Forbidden gap
- BaO₃Os: 0 eV
- BaTi₄O₉: 3.7 eV
- Ag₂BaSnSe₄: 1.42 eV
- BaS: 3.8 eV
- BaC₆: 0 eV
- Cu₂BaSnSe₃S: 1.55 eV
- BaGa₂SnSe₆: 1.95 eV
- Ba₈Si₄₆: 0 eV
- BaTa₂O₆: 4.1 eV
- BaAu₂S₂: 2.49 eV